Table 9. Band gap of some solids
Material	Eg (eV)
Dy2O2Bi	0
SrBi2O6	1.93
GeSbBiTe4	0.2
BiCuOS0.5Se0.5	0.89
C24H56BiI9N4	1.58
Bi3Sr	0